Laboratory data

KMnF3 (Pm-3m): Neel temperature of the second-order transition from paramagnet to antiferromagnet on cooling; the crystal is cubic above 186 K and has slight octahedral tilts at this temperature by measurement -> value 86.6 K
Y2Mo2O7 (Fd-3m, powder): Curie-Weiss temperature of the Mo moments (negative means antiferromagnetic exchange; not an ordering temperature) with all of the Y replaced by Lu, in the isostructural end member Lu2Mo2O7; smaller in magnitude than the about -200 K quoted for unsubstituted Y2Mo2O7 by measurement -> value -160 K
MnNi (Pm-3m, polycrystal): Martensite start temperature Ms (cubic B2 to 14M martensite on cooling) with 20% of the Mn replaced by Al (Ni50Mn40Al10), down from 970 K in undoped NiMn by measurement -> value 635 K
Cr (Im-3m): Néel temperature (incommensurate spin-density-wave antiferromagnetic order) of Cr with 2 at.% V in place of Cr, lowered from 311 K in pure Cr by measurement -> value 145 K
Re2NiO8 (P-3, polycrystal): Ferromagnetic long-range ordering temperature of Ni(ReO4)2, from the lambda anomaly in the zero-field heat capacity by measurement -> value 11.9 K
MnSb (P63/mmc, polycrystal): Ferromagnetic Curie temperature with 60% of the Mn replaced by Cr, Mn0.4Cr0.6Sb; lowered from 480 K in undoped MnSb made the same way by measurement -> value 295 K
LaGaO3 (R-3c, powder): Temperature of the first-order structural transition from orthorhombic Pbnm (below) to rhombohedral R-3c (above) in Al-free LaGaO3 (x = 0), the reference for a series in which replacing Ga by Al lowers it by measurement -> value 430.1 K
CuGeO3 (Pmma): Néel temperature (antiferromagnetic order) with 2.2% of Ge replaced by Si; no spin-Peierls transition seen by measurement -> value 5 K